Table 1. Band-gap energy of some solids
Material	Eg (eV)
PbFe12O19	2.3
Fe2TiO4	2.12
FeGa5U	0
Fe3Se4	0
Co2FeGa	0
CuFeO2	1.5
FeGa2.724Al0.276	0.42
BaZr0.84Fe0.16O3	3.0
FeZnMo3O8	1.2
KBiFe2O5	1.6